Some typical values of the band gap are 2.2 eV for NiNb2O6, 3.8 eV for Sr2GaNbO6, 2.0 eV for Cu3V2O8, 4.85 eV for Ga2O3 (β), 4.97 eV for MgMoO4 and 4.6 eV for Ba2YTaO6.